{"formula": "Al (Fm-3m, powder): Cubic lattice constant at 25 degC of Al with 1.13 at.% Ge in solid solution, up from 4.0413 kX in pure Al (1 kX = 1.00202 angstrom)", "source": "lab-measured", "value [kX]": 4.0431}
{"formula": "ZrSi (Cmcm, powder): Lattice constant a of CrB-type ZrSi with about 30% of its Si replaced by Al, up from 3.754 kX at the Al-poor end of the solid solution (1 kX = 1.002 Å)", "source": "lab-measured", "value [kX]": 3.78}
{"formula": "Al (Fm-3m, powder): Cubic lattice constant at 25 degC of Al with 1.98 at.% Ge in solid solution, up from 4.0413 kX in pure Al (1 kX = 1.00202 angstrom)", "source": "lab-measured", "value [kX]": 4.0446}
{"formula": "Ta5Si3 (I4/mcm): Lattice constant c of Ta5Si3 in its low-temperature tetragonal Cr5B3-type form (I4/mcm), in kX units (1 kX = 1.002 A)", "source": "lab-measured", "value [kX]": 11.849}
{"formula": "Al (Fm-3m, powder): Cubic lattice constant at 25 degC of pure Al with no Ge, the reference for a series of Al-Ge solid solutions (1 kX = 1.00202 angstrom)", "source": "lab-measured", "value [kX]": 4.0413}